Going from SrGeO3 (Pm-3m) to NdVO4 (zircon), the band gap rises from 2.7 eV to 3.72 eV. It takes 3.2 eV to lift an electron across the band gap of K3Li2Nb5O15. Y2O2S is characterized by a band gap of approximately 4.7 eV. The conduction band of LaFe0.5Mo0.5O3 lies approximately 2.03 eV above its valence band. Ca3WO6 possesses a band gap of approximately 3.6 eV. Bi2O2(BO2(OH)) exhibits a band gap of 2.85 eV. The band gap of LaTiO3 is 0.2 eV. Eg(Pb0.4Ca0.3Sr0.3MoO4) = 3.4 eV. Sr3Al2O6 has a 6.3 eV band gap.